Ag2PbSiS4 is a semiconductor with an energy gap of 1.87 eV.

Li2PbGeS4 has a 2.41 eV energy gap.

CuPb13Sb7S24's energy gap is about 1.44 eV.

Take the energy gap of Pb2P2Se6 to be around 1.88 eV.

The energy gap of Pb5Sb8S17 is 1.5 eV.

The valence and conduction bands of Pb3O4 are separated by 2.14 eV.

CsPbBr1.2Cl1.8 possesses an energy gap of 2.65 eV.

The energy gap in V2PbO6 amounts to 2.6 eV.

The energy gap of AgPbSbS3 (1.5 eV) is narrower than that of PbSnF4 (3.5 eV).